For Cu6Sn5, the forbidden gap is zero.

The accepted value for the forbidden gap of Cu2ZnSnSe4 is 1.0 eV.

The valence and conduction bands of BaCu2S2 are separated by 2.3 eV.

For CuRhO2, E_g = 1.9 eV.

The forbidden gap of EuCu5 is 0 eV, as it is metallic.

E_g(CuInS2) = 1.53 eV.